compound & method & value [Ca fraction of Sr sites] \\
\hline
SrCuO2 (Cmcm): Solubility of Ca on the Sr site: the highest x at which Sr1-xCaxCuO2 formed as a single orthorhombic phase at 1000 °C and ambient pressure (samples with x = 0.5 to 0.65 were mixed-phase) & experiment & 0.45 \\